Some typical values of the band gap are 0 eV for UIr, 0 eV for UCoSn, 0 eV for UIrSi3 and 0 eV for UPd2Al3.